| Compound | $E_g$ (eV) |
|---|---|
| Zn4B6O12Se | 4.42 |
| Bi2Te2Se | 0.3 |
| EuErCuSe3 | 1.79 |
| Sm4Se3O4 | 1.9 |
| Tl0.9In0.9Sn0.1Se2 | 1.66 |
| CuInS0.4Se1.6 | 0.99 |
| Cu1.93Zn0.98Si1.03Se4 | 2.22 |
| Y4O4Se2.83 | 1.28 |
| Zn0.59Be0.41Se | 3.64 |
| LaSe | 0 |